| Material | Band gap (eV) |
|---|---|
| Sr2CoGe2S6O | 2.77 |
| K2Ti4O9 | 3.54 |
| Tb2O3 | 3.8 |
| FeNbO4 | 2.05 |
| ZrO2 | 5.8 |
| Dy4O4Se3 | 1.32 |
| HfO2 | 5.8 |
| MgTiO3 | 3.7 |
| Y3Ga5O12 | 6.6 |
| FeAgO2 | 1.82 |